With a bandgap of about 0.42 eV, FeGa2.724Al0.276 is a narrow-gap material. Cr₂GaC is metallic, so its bandgap is 0 eV. ScGa₃ is a metallic conductor, and has no bandgap. InGaZn₉O₁₂ is known to have a bandgap of 3.02 eV.